Laboratory data

formula, source, unit cell
Cd2AsCl2 (P21/c), experimental, 25.63 Å³ per atom
"Zr0.9377Ba0.0623O2 (P42/nmc, nanostructure, 295 K)", experimental, "a = 3.596 Å, c = 5.176 Å"
"HfS2 (P-3m1, 290 K)", experimental, a = 3.629 Å
Cs3P11H9N3 (P21/c), experimental, 20.05 Å³ per atom
Na2CuF4 (P21/c), experimental, 12.26 Å³ per atom
"EuZn2As2 (P-3m1, powder, trigonal CaAl2Si2-type)", experimental, "a = 4.211 Å, c = 7.181 Å"
"NpIO5 (Pna21, 193 K)", experimental, "a = 13.816 Å, b = 5.895 Å, c = 5.585 Å, 16.25 Å³ per atom"
CsSn2Br5 (I4/mcm), experimental, "a = 8.483 Å, c = 15.28 Å, 34.36 Å³ per atom"
ErCo3B2 (P6/mmm), experimental, "a = 5.006 Å, c = 3.024 Å, 10.94 Å³ per atom"
"HCO2 (P21/c, 192 K)", experimental, 9.65 Å³ per atom
Ca2BN2F (Pnma), experimental, a = 9.182 Å
LiMnBO3 (P-6), experimental, "a = 8.172 Å, c = 3.147 Å, 10.11 Å³ per atom"
YFe2GeSi (I4/mmm), experimental, "a = 3.939 Å, c = 10.1 Å"
"Li2Sm2Ge3 (Cmcm, 200 K)", experimental, "a = 4.372 Å, b = 18.494 Å, c = 6.84 Å, 19.75 Å³ per atom"
LiCo0.96Al0.04O2 (R-3m), experimental, "a = 2.814 Å, c = 14.062 Å"
"C6H17O11N2I3 (P21, 293 K)", experimental, 9.99 Å³ per atom
"Cs2CdSe2O6 (R-3m, 298 K)", experimental, "a = 5.825 Å, c = 20.801 Å, 18.52 Å³ per atom"
Hf0.005Pt0.995 (Fm-3m), experimental, a = 3.928 Å
PrHg (Pm-3m), experimental, "a = 3.799 Å, 27.41 Å³ per atom"
Gd3NiSi2 (Pnma), experimental, a = 11.378 Å
"Cu3Sb0.98Sn0.02Se4 (I-42m, 98.4% dense)", experimental, "a = 5.65 Å, c = 11.247 Å"
Ce2Ni2Mg (P4/mbm), experimental, "a = 7.596 Å, c = 3.767 Å"
"AsS (P21/c, 293 K)", experimental, 24.97 Å³ per atom
Mg7Si2H6O14 (P63), experimental, "a = 7.856 Å, c = 9.564 Å, 8.81 Å³ per atom"
ErFeO3 (Pnma), experimental, "a = 5.582 Å, b = 7.591 Å, c = 5.263 Å, 11.15 Å³ per atom"
"Nd4CdNi (F-43m, powder)", experimental, a = 13.84 Å
"SrMoO4 (I41/a, powder)", experimental, "a = 5.403 Å, c = 12.041 Å"
Na1.78Mg1.89Al0.13Si2.02O7 (P-31m), experimental, "a = 4.983 Å, c = 6.435 Å"
Na4HgP2 (R-3m), experimental, c = 25.447 Å
EuSe (Fm-3m), experimental, a = 6.19 Å
Mo0.8Mn4.2SiB2 (I4/mcm), experimental, "a = 5.678 Å, c = 10.64 Å"
K3Ni2O4 (Cmcm), experimental, "a = 6.04 Å, b = 9.04 Å, c = 10.56 Å, 16.02 Å³ per atom"